The bandgap of vanadium sesquioxide (0.6 eV) is narrower than that of La₂O₂SO₄ (5.3 eV).

Lithium carbonate (Li₂CO₃) (E_g = 7.5 eV) is an insulator.

Take the bandgap of barium metatantalate to be about 4.1 eV.

NiMoO₄ (C2/m) (E_g = 2.2 eV) is a semiconductor.

Zirconium(IV) oxide (ZrO₂) is characterized by a bandgap of around 5.8 eV.

BiOBr0.875I0.125 is a semiconductor. Its bandgap is 2.0 eV.

LiNb0.3Ta0.7O3 possesses a bandgap of about 4.09 eV.

E_g(CsZr0.5W1.5O6) = 3.5 eV.

V₂Zn₃O₈ is a semiconductor with a bandgap of 2.96 eV.